For LaGdCuO4, the band gap is 1.8 eV.

The band gap of LaAlO3 is 5.6 eV.

What is the band gap of LaAl3Au? It has none, as it is a metal.

The band gap of LaAlGe is 0 eV, as it is metallic.

LaFS0.11Se0.89 possesses a band gap of about 2.23 eV.

Another example is LaI3, with a band gap of 3.3 eV.

La3AsS5Br2 possesses a band gap of 2.83 eV.

The band gap of La2Sn2O7 is 4.5 eV.

E_g(LaNbO4) = 4.35 eV.

What is the band gap of LaS1.86Se0.14? It is around 2.5 eV.